- EuTe (Fm-3m, film, 3.81 nm): Slope of the Neel temperature (type-II antiferromagnetic order) of 10-monolayer EuTe(111) layers against their in-plane lattice constant, +-5%. The strain is epitaxial and biaxial, not from a uniaxial stress: compression of up to about 2% in the (111) plane, which stretches the layer along [111]. The negative sign means that in-plane compression (tension along [111]) raises the Neel temperature: value (lab-measured) -33.8 K per angstrom